LaMg6Ga6S16
Gap: 3.0 eV

lanthanum phosphate (LaPO4)
Gap: 8.7 eV